composition	unit cell (experimental)
BaPt2Bi2 (P21/m, monoclinic BaAu2Sb2-type, 200 K)	a = 4.96 Å, b = 4.82 Å, c = 10.61 Å
TiTe2 (P-3m1)	a = 3.78 Å, c = 6.5 Å
AgAsSe2 (R-3m)	a = 3.92 Å, c = 20.38 Å, 22.5 Å³ per atom
SmS (Fm-3m, rock salt (NaCl type), black phase, 300 K)	a = 5.97 Å
CsLiH4SO5 (Cm)	a = 11.93 Å, b = 5.67 Å, c = 4.83 Å
C9H6N12S4Zn4 (R3m, 298 K)	a = 13.99 Å, c = 8.42 Å, 13.6 Å³ per atom
HgH2BrN (Pmma)	b = 4.49 Å
Lu9.89PdCd3.11 (P63/mmc)	a = 9.45 Å